Ba3In2O6 possesses a band gap of 2.8 eV.

With a band gap of 1.7 eV, BaNbO2N is a semiconductor.

Ca5Mg4(VO4)6's band gap is about 2.59 eV.

The valence and conduction bands of cerium niobate are separated by 3.25 eV.

E_g(lanthanum oxide bromide (LaOBr)) = 5.35 eV.

SrTa2O6 (orthorhombic) is a wide-gap material with a band gap of approximately 4.4 eV.

Silver chromite (AgCrO2) is a semiconductor. Its band gap is 1.68 eV.

Dibismuth tetroxide (BiO2) has a 2.0 eV band gap.

SnWO4 (α) is known to have a band gap of 1.7 eV.

The band gap in Sr0.93La0.07TiO3 amounts to 3.15 eV.